It takes 2.2 eV to lift an electron across the gap of SnS₂. It takes approximately 1.05 eV to lift an electron across the gap of Ag₃CuS₂. The conduction band of CuBiSCl₂ lies 1.44 eV above its valence band. The conduction band of Cu₂CdGeS₄ lies about 2.05 eV above its valence band. With a gap of around 1.3 eV, OsAsS is a semiconductor. C₁₄H₈S₂ is a wide-gap material with a gap of about 3.25 eV.